It takes around 2.83 eV to lift an electron across the band gap of La3AsS5Br2. Sr2GeGa2S6O is a wide-gap material with a band gap of 3.15 eV.